Sr3.00N0.92O0.060Sb1.00 is known to have a band gap of 1.15 eV. Ni3N has no band gap: it is a metal. Ti3N4 (Eg = 0.93 eV) is a semiconductor. The band gap is 1.7 eV in Th3N4, against 1.3 eV in Cu(NCS)2. Take the band gap of Sn3N4 to be 1.55 eV. Zr2.86N3.52O0.48 is known to have a band gap of 1.75 eV. NiC2(SN)2 is known to have a band gap of 2.5 eV. C22H18NPCuI is characterized by a band gap of 2.3 eV. For Ca3N2, Eg = 1.55 eV.